The band gap in magnesium ditantalate (MgTa2O6) amounts to approximately 4.28 eV.

For CaMgZnN2, Eg = 2.45 eV.

The conduction band of BaMg3SiN4 lies about 4.0 eV above its valence band.

The accepted value for the band gap of magnesium germanium phosphide is 2.0 eV.

CeMg has a band gap of 0 eV. It is a metal.

Cs2MgGe3Se8 is a semiconductor whose band gap is approximately 2.04 eV.